Table 7. Band gap of some solids
Material	E_g (eV)
Zn0.11Cd0.89Se	1.82
SrSe	3.81
RhSe₂	0.6
Ba₂AsSbSe₅	1.43
CsInSe₂	2.81
Tl₂In₂SeS₃	2.19